LiF is an insulator with a band gap of 13.7 eV. LiMgVO₄ (Eg = 3.43 eV) is a wide-gap material. The band gap of Cu0.11Li0.89GaO2 is around 3.0 eV. The band gap of LiInSe₂ is about 2.86 eV.